Measured properties

LiCo0.92Ni0.08O2 (R-3m, layered rhombohedral R-3m, hexagonal setting, 300 K) | measured | unit cell a = 2.817 Å, c = 14.052 Å